Some typical values of the band gap are 4.0 eV for SrBi₂Ta₂O₉, 2.4 eV for TaIrSn, 3.8 eV for K₂SrTa₂O₇, 4.1 eV for BaTa₂O₆, 2.35 eV for SrCaTa₂(NO₂)₂ and 4.75 eV for Sr₅Ta₄O₁₅.